Energy gap
- FePSe3: 1.3 eV
- iron germanium sulfide (Fe2GeS4): 1.36 eV
- LuFeO3: 2.06 eV
- Cs2FeP2Se6: 2.02 eV
- Fe5Si3: 0 eV
- LaFe2As2: 0 eV
- neodymium ferrite: 2.06 eV
- yttrium orthoferrite: 2.6 eV
- bismuth iron chromium oxide: 1.5 eV
- iron diphosphide (FeP2): 0.37 eV